Band gap
- In₃Ir: 0 eV
- B₂Ir₃Th: 0 eV
- ZrIrSb: 1.9 eV
- IrSn₂: 0 eV